With a band gap of about 3.76 eV, Sr2Ni0.8Zn0.2TeO6 is a wide-gap material.

The conduction band of silver(I) arsenate lies 1.55 eV above its valence band.

What is the band gap of Bi₂TeO₅? It is about 3.21 eV.

Dilithium peroxide (Li₂O₂) exhibits a band gap of 3.0 eV.

The band gap is 3.39 eV in Nb₃O₇F, against 2.96 eV in Li₂Co(WO₄)₂.

Titanium oxydifluoride is characterized by a band gap of approximately 2.97 eV.

Eg(CuTaO₃) = 2.23 eV.

Eg(Pb₂WO₅ (C2/m)) = 3.9 eV.

It takes 1.84 eV to lift an electron across the band gap of BiOBr0.625I0.375.